Forbidden gap
- CsAu(IO3)4: 2.6 eV
- caesium bismuth bromide (Cs3Bi2Br9): 2.54 eV
- Cs3(Sb0.43Bi0.57)2Br9: 2.11 eV
- CsZnLaTe3: 2.12 eV
- CsPb2Cl3.57Br1.43: 4.1 eV
- CsCuPSe3: 2.44 eV